It takes 1.88 eV to lift an electron across the band gap of Sr2InO3CuSe.

Cs2InAgBr6 is a semiconductor whose band gap is 2.36 eV.

Another example is NaInSnS4, with a band gap of around 2.4 eV.

TlInS2 is known to have a band gap of 2.2 eV.